| Material | Forbidden gap (eV) |
|---|---|
| Nb₃In | 0 |
| GaInO₃ | 3.3 |
| Al1.04In0.96P2 | 2.3 |
| diindium tritelluride (In₂Te₃) | 1.0 |